Sb4Cl2O5 ($E_g$ = 3.4 eV) is a wide-gap material.

The accepted value for the energy gap of BiYWO6 is around 2.71 eV.

For BaO, the energy gap is around 4.0 eV.

$E_g$(AgIO3) = 3.4 eV.